Measured properties

- NaH4AuBr4O2 (Pnma, 293 K): unit cell (measured) a = 13.32 Å, b = 7.253 Å, c = 9.42 Å, 18.96 Å³ per atom
- Na3YC3O12 (Pna21): unit cell (measured) a = 17.349 Å, b = 10.042 Å, c = 5.948 Å, 13.63 Å³ per atom
- C3H7O3N2 (P21/c, 300 K): unit cell (measured) 9.47 Å³ per atom
- Ba17Er16Zn8Pt4O57 (I4/m): unit cell (measured) a = 22.795 Å, c = 5.7 Å, 14.52 Å³ per atom
- SiGe4 (Fd-3m): unit cell (measured) a = 5.6 Å
- NbMo (Im-3m): unit cell (measured) a = 3.22 Å
- LaSn (Cmcm): unit cell (measured) a = 4.763 Å, b = 11.911 Å, c = 4.409 Å
- C16H9N3S2 (P21/c, 113 K): unit cell (measured) 10.64 Å³ per atom
- Fe2GeO4 (Fd-3m): unit cell (measured) a = 8.413 Å, 10.63 Å³ per atom
- Rh0.808Fe0.192 (Fm-3m, 295 K): unit cell (measured) a = 3.782 Å
- Cs3H(SeO4)2 (C2/m, powder, 295 K): unit cell (measured) a = 10.901 Å, b = 6.391 Å, c = 8.448 Å
- LiAl0.4Zn0.6 (Fd-3m): unit cell (measured) a = 6.27 Å
- GdScO3 (Pnma): unit cell (measured) a = 5.742 Å, b = 7.926 Å, c = 5.482 Å, 12.47 Å³ per atom
- InH2C6S4N2Cl4 (Cmcm, 298 K): unit cell (measured) a = 9.04 Å, b = 10.49 Å, c = 13.924 Å, 17.37 Å³ per atom
- NaCr(SiO3)2 (C2/c, powder, 10 K): unit cell (measured) a = 9.567 Å, b = 8.695 Å, c = 5.263 Å
- SiMo3 (Pm-3n): unit cell (measured) a = 4.889 Å, 14.61 Å³ per atom
- TiBe12 (I4/mmm, powder): unit cell (measured) a = 7.35 Å, c = 4.19 Å
- C12H28Cl4CoN2O2 (P-1, 296 K): unit cell (measured) 10.30 Å³ per atom
- Au2S (Pn-3m): unit cell (measured) a = 5.021 Å, 21.09 Å³ per atom
- BaS2 (C2/c): unit cell (measured) 29.04 Å³ per atom
- C5H4O (P-1, 296 K): unit cell (measured) 9.95 Å³ per atom
- KBH8C6N4 (Cmc21, 150 K): unit cell (measured) a = 17.167 Å, b = 5.843 Å, c = 8.754 Å, 10.98 Å³ per atom
- Ba0.9K0.1Fe2As2 (I4/mmm, tetragonal ThCr2Si2 type, 300 K): unit cell (measured) a = 3.954 Å, c = 13.106 Å
- Ag2Au3 (Fm-3m): unit cell (measured) a = 4.091 Å
- NaAlAsO4F (C2/c): unit cell (measured) 10.93 Å³ per atom
- Na2LiAlP2 (Cmce): unit cell (measured) a = 11.566 Å, b = 13.592 Å, c = 5.801 Å, 19.00 Å³ per atom
- EuGaSn (P63/mmc): unit cell (measured) a = 4.524 Å
- CuInTe2 (I-42d): unit cell (measured) a = 6.184 Å, c = 12.371 Å
- LuMn2O5 (Pbam): unit cell (measured) a = 7.172 Å, b = 8.407 Å, c = 5.655 Å, 10.65 Å³ per atom
- GdOF (R-3m, powder): unit cell (measured) a = 3.865 Å, c = 19.258 Å
- Tl2Pd (I4/mcm): unit cell (measured) a = 6.712 Å, c = 5.748 Å, 21.58 Å³ per atom
- C8H2ClIN2S2Se2 (Pc, 293 K): unit cell (measured) 17.50 Å³ per atom